Some typical values of the forbidden gap are 3.5 eV for LaVO₄, 0 eV for La₃Se₄, 2.0 eV for CuLa₃GeSe₇ and 3.1 eV for La₃Ge₂S₈I.